Values from experiment

[measured] ZrCo2 (Fd-3m): Approximate lowest Co fraction x in Zr(Fe1-xCox)2 for which no magnetic order or spin freezing is detected down to 4.2 K; none is seen from this x up to Pauli-paramagnetic ZrCo2 (x = 1), that is with up to about 20% of the Co replaced by Fe: value = 0.8 Co fraction x
[measured] ZrCo2 (Fd-3m): Approximate Co fraction x in Zr(Fe1-xCox)2 at which the measured Curie temperature falls to 0 K as x rises; ferromagnetism appears only once more than about 25% of the Co in ZrCo2 is replaced by Fe: value = 0.75 Co fraction x